For CFTS, Eg = 1.5 eV. Tl₄Sn₅S₁₂ is known to have a band gap of 1.51 eV. Cu2.05Mn0.98Sn0.99Se4 is known to have a band gap of around 1.21 eV. For Mn₃SnC, the band gap is zero. It takes 2.72 eV to lift an electron across the band gap of Cs₂Ag₂SnS₄. For Bi₁₂SnO₂₀, the band gap is 2.86 eV. For CsInSn₂Se₆, the band gap is 1.78 eV. SrSn(PO₄)₂ (Eg = 3.76 eV) is a wide-gap material. CuAgZnSnS₄ (Eg = 1.4 eV) is a semiconductor. With a band gap of around 0.54 eV, SnBi₂S₄ is a semiconductor.